SrPb₃ is a metal, with no band gap.

$E_g$(Pb2.2Sn0.8O4) = 2.5 eV.

Cu₂PbGeS₄ has a 1.55 eV band gap.

For Pb₂GeSe₄, $E_g$ = 1.42 eV.

What is the band gap of PbS0.5Se0.5? It is around 0.33 eV.

How wide is the band gap in Cs₄PbCl₆? It's 4.37 eV.